Disodium hexatitanate (Na2Ti6O13) has a 3.5 eV band gap. What is the band gap of LiCu3TiTe4? It is 1.34 eV.